Band gap
- CsAl0.33W1.67O6: 3.5 eV
- Cs2SnI5.28Cl0.72: 1.38 eV
- CsZr0.5W1.5O6: 3.5 eV
- SrCsFe₄As₄: 0 eV
- CsZn0.25W1.75O6: 3.5 eV
- CsPbPSe₄: 2.08 eV
- CsCuBr₃: 1.8 eV
- Cs₂SnGeBr₆: 1.9 eV
- Cs₄GeP₄S₁₂: 3.1 eV
- Cs₂Tl₂Cl₆: 2.5 eV